formula, source, electron affinity [eV]
"ZnSe (F-43m, (110) face)", measured, 4.12